The band gap is 3.6 eV for La₂Mo₃O₁₂, 9.0 eV for SiO₂, 3.5 eV for Y₂Mo₄O₁₅, 7.0 eV for Ca₁₂Al₁₄O₃₃, 1.6 eV for LaRhO₃ and 0.2 eV for NdNiO₃.